Tl2In2SeS3
Band-gap energy: 2.19 eV

cerium monosulfide
Band-gap energy: 0 eV

aluminum sulfide (Al2S3)
Band-gap energy: 4.1 eV

Ge8Sb2Te11
Band-gap energy: 0.58 eV

rubidium antimonide (Rb3Sb)
Band-gap energy: 1.0 eV

cobalt triantimonide (CoSb3)
Band-gap energy: 0.23 eV

In0.14Ga0.86Sb
Band-gap energy: 0.55 eV

GST-225
Band-gap energy: 0.5 eV

Nd4InSbS9
Band-gap energy: 2.12 eV

PrOs4Sb12
Band-gap energy: 0 eV